YRuO3 possesses a band gap of about 0.07 eV. YPd3 has no band gap: it is a metal. What is the band gap of Rh2Y3? It has none, as it is a metal. Y6Si2.5S14 is known to have a band gap of approximately 2.4 eV. What is the band gap of Rh3Y? It has none, as it is a metal. La0.75Y0.25 is a metal ($E_g$ = 0 eV).